Reported measurements

By experiment, one obtains for FeCr2S4 (Fd-3m, polycrystal, Hall, 295 K) a hole mobility of 0.1 cm²/(V s).

By experiment, one obtains for GaS (P63/mmc, 295 K) a hole mobility of 80 cm²/(V s).